Table 1. Forbidden gap of some solids
Material	E_g (eV)
CeSbSe₂O	0.6
Pb₂V₃Se₅O₁₈	3.14
KHfCuSe₃	1.3
Se0.5Te0.5	0.75